YGa5Co
Band gap: 0 eV

TeY
Band gap: 0 eV

CuY3GeS7
Band gap: 2.12 eV

Ir2Y3
Band gap: 0 eV